- Lu2SiO5 (C2/c, polycrystal, 295 K): shear modulus (experimental) 71 GPa
- Fe0.711Ni0.289 (Im-3m): shear modulus (experimental) 54 GPa
- Y (P63/mmc): shear modulus (experimental) 26 GPa
- Lu3Al5O12 (Ia-3d): shear modulus (experimental) 115 GPa
- TiB1.97 (P6/mmm): shear modulus (experimental) 264 GPa
- Mo5SiB2 (I4/mcm): shear modulus (experimental) 151 GPa
- Ti3GeC2 (P63/mmc): shear modulus (experimental) 141 GPa
- V (Im-3m, polycrystal, 295 K): shear modulus (experimental) 47 GPa
- NaBr (Fm-3m): shear modulus (experimental) 12 GPa
- Ta (Im-3m): shear modulus (experimental) 69 GPa
- U3Si2 (P4/mbm, polycrystal, 94% dense, 295 K): shear modulus (experimental) 55 GPa
- Fe2SiO4 (Pnma): shear modulus (experimental) 51 GPa
- ZnSb (Pbca, at 300 K, from ultrasonic elastic constants): shear modulus (experimental) 32 GPa
- CaTiO3 (Pnma): shear modulus (experimental) 106 GPa
- SrTiO3 (Pm-3m): shear modulus (experimental) 113 GPa